| Compound | Band gap (eV) |
|---|---|
| GdNbO₄ | 4.93 |
| GdFe₂BiO₆ | 1.8 |